E_g(AgBi(PS₃)₂) = 1.7 eV.

Zr₃Bi is metallic, so its band gap is 0 eV.

The valence and conduction bands of GeSbBiTe₄ are separated by around 0.2 eV.

The band gap in BiI amounts to 0.14 eV.

The conduction band of BiBr0.5I0.5 lies approximately 0.1 eV above its valence band.

Bi₂O₂NCN exhibits a band gap of 1.8 eV.

CoBi is a metal (E_g = 0 eV).

The valence and conduction bands of Cs3(Sb0.43Bi0.57)2Br9 are separated by around 2.11 eV.

AgPbBiTe₃ is known to have a band gap of 0.28 eV.

What is the band gap of Bi₂ZnOB₂O₆? It is 3.03 eV.